Tl3AsS4 possesses a band gap of approximately 1.8 eV.

For AgAs2La, the band gap is zero.

For Ba2As2S4.8Se0.2, the band gap is approximately 1.92 eV.

How wide is the band gap in Na0.2K0.8AsSe2? It's 2.07 eV.

PrFe4As12 is metallic, so its band gap is 0 eV.

InAs0.76P0.24 has a band gap of 0.61 eV.